With an energy gap of about 1.36 eV, RuS1.95 is a semiconductor.

The energy gap of URuGa is 0 eV, as it is metallic.

CeRu4As12 is a narrow-gap material with an energy gap of 0.1 eV.

B4LuRu4 is metallic, so its energy gap is 0 eV.